Values from experiment

## Cu3PdN (Pm-3m, film, 60 nm): Out-of-plane lattice constant (±0.01 Å) of an as-grown (001) epitaxial Cu3PdN film with residual biaxial compression in the (001) plane: with the in-plane constant at 3.83 ± 0.01 Å (about 0.6% below the bulk 3.854 Å), the out-of-plane constant is about 0.4% above bulk
Experimental results
value: 3.87 A